The band gap of Mn3SnC is 0 eV, as it is metallic.

What is the band gap of V6C5? It has none, as it is a metal.

What is the band gap of CdHgC4(SN)4? It is about 3.27 eV.

YC2 is a metal (E_g = 0 eV).

Sc3FeC4 has a band gap of 0 eV. It is a metal.

Cr23C6 has no band gap: it is a metal.

C14H10 has a band gap of 3.9 eV.

MoVC is a metal, with no band gap.

What is the band gap of VC? It has none, as it is a metal.

C8H22N2OBi2I8 is a semiconductor with a band gap of 1.91 eV.